With a band gap of 2.96 eV, V2Zn3O8 is a semiconductor.

CuZn is a metal (Eg = 0 eV).